Task: give the experimental result for Na2Mg(CO3)2 (R-3).
Answer: bulk modulus 71.1 GPa

Q: What bulk modulus has been measured for RbCoF3 (Pm-3m)?
A: 80 GPa.